The bandgap of HfS1.66Se0.34 is 1.73 eV.

Zinc selenogallate possesses a bandgap of about 2.2 eV.

The bandgap of Fe2SiSe4 is 0.66 eV.

It takes around 1.8 eV to lift an electron across the bandgap of Al0.08In1.92Se3.